The band gap of TiCo is 0 eV, as it is metallic.

Gd2Ti2S2O5 is a semiconductor whose band gap is 1.88 eV.

Ti3Se4 has no band gap: it is a metal.

Ba2Ti2Fe2As4O is metallic, so its band gap is 0 eV.

The accepted value for the band gap of gadolinium titanate is about 3.5 eV.

Ti3Bi is a metal ($E_g$ = 0 eV).

With a band gap of 3.5 eV, sodium hexatitanate is a wide-gap material.

Pb0.67La0.22TiO3 has a wider band gap (3.26 eV) than Zr0.2Ti0.8S3 (1.19 eV).

Cesium titanium iodide's band gap is 1.02 eV.